Eg(Rb2Ba(MoO4)2) = 4.4 eV.

The accepted value for the band gap of Ba2As1.25Bi0.75Se5 is approximately 1.37 eV.